Values from experiment

Experiment gives Si3Ru2 (Pbcn, photothermal deflection spectroscopy) a band gap of 0.84 eV.
Experiment gives TaAgSe2O7 (Cmcm, powder, diffuse reflectance, 295 K) a band gap of 3.55 eV.
Experiment gives TiO1.92N0.08 (P42/mnm, film, optical reflectivity edge) a band gap of 3.0 eV.
Experiment gives AlN (F-43m, film, ellipsometry, 300 K) a band gap of 5.3 eV.
Experiment gives Sb2Se3 (Pnma, film, orthorhombic, external quantum efficiency) a band gap of 1.23 eV.
Experiment gives BaS2 (C2/c, nanostructure, diffuse reflectance) a band gap of 2.72 eV.
Experiments find that SnSe (Pnma, orthorhombic GeSe-type) has a band gap of 0.92 eV.
Experiment gives LiIn2CuSe4 (I-42d) a band gap of 1.5 eV.
Experiment gives CuInSSe (I-42d, powder, diffuse reflectance) a band gap of 1.25 eV.
Experiments find that ZnIn2Se3.2Te0.8 (I-42m, film, optical absorption, 295 K) has a band gap of 1.68 eV.
Experiments find that Fe2O3 (R-3c, nanostructure, hematite (alpha, corundum type), UV-vis absorption) has a band gap of 2.13 eV.
Experiment gives Li3CaMnN3 (R-3, powder, diffuse reflectance) a band gap of 1.19 eV.
Experiment gives MoSe2 (P63/mmc, 2H, photoluminescence, 300 K) a band gap of 1.14 eV.
Experiment gives CuInSe2 (I-42d, film, tetragonal chalcopyrite, optical absorption) a band gap of 1.03 eV.
Experiment gives Zn0.951Cu0.0141S (F-43m, nanostructure, optical absorption) a band gap of 3.64 eV.
Experiment gives Zn0.49Cd0.51Te (F-43m, film, exciton photoluminescence plus binding energy, 4.5 K) a band gap of 2.0 eV.